- InSb (F-43m): Linear slope dEg/dx of the band gap of In-rich AlxIn1-xSb with Al fraction x, in Eg(x) = Eg(0) + slope * x; positive means the gap widens as Al replaces In (uncertainty about 5%): value (experimental) 2 eV per unit x